## C14H18F2GeI4N2 (P21/c, 150 K)
Experimental results
unit cell: 13.54 Å³ per atom

## LiGaAs2O7 (C2, 293 K)
Experimental results
unit cell: a = 6.638 Å, b = 8.181 Å, c = 4.696 Å

## KLiC2 (Pmmn)
Experimental results
unit cell: c = 6.468 Å

## MgCr2O4 (Fd-3m, powder, cubic spinel, 300 K)
Experimental results
unit cell: a = 8.335 Å

## KAlF4 (P4/mbm)
Experimental results
unit cell: a = 5.043 Å, c = 6.157 Å, 13.05 Å³ per atom

## BeAl2O4 (Pnma)
Experimental results
unit cell: c = 4.428 Å

## Na0.71Li0.29VO3 (C2/c)
Experimental results
unit cell: a = 10.349 Å, b = 9.218 Å, c = 5.862 Å

## GdCu(WO4)2 (P-1)
Experimental results
unit cell: a = 7.15 Å

## Fe3C (Pnma, 120 K)
Experimental results
unit cell: a = 5.084 Å, b = 6.742 Å, c = 4.514 Å, 9.67 Å³ per atom

## Cu2PbGeS4 (P31, powder)
Experimental results
unit cell: a = 6.125 Å, c = 15.333 Å

## CaBi6P4O20 (P-1, 293 K)
Experimental results
unit cell: 13.41 Å³ per atom

## K7Bi2B15PbO30 (R32, 296 K)
Experimental results
unit cell: a = 13.331 Å, c = 14.91 Å, 13.91 Å³ per atom